The energy gap is 2.6 eV for silver monobromide, 4.23 eV for plumbous bromide, 2.49 eV for Cs3Bi1.34Sb0.66Br9, 2.75 eV for bismuth(III) oxybromide, 1.6 eV for Pb4SeBr6 and 2.57 eV for CsPbBr2Cl.